The band gap of Gd2SO2 is around 4.6 eV.

Consider PbTe0.45Se0.35S0.2, which has a band gap of around 0.34 eV.

What is the band gap of Ti0.2Ta0.8S2? It has none, as it is a metal.

The conduction band of BaZrS3 lies approximately 1.81 eV above its valence band.

K2BaP2S6 exhibits a band gap of 4.1 eV.

Cu3HoS3 exhibits a band gap of 1.65 eV.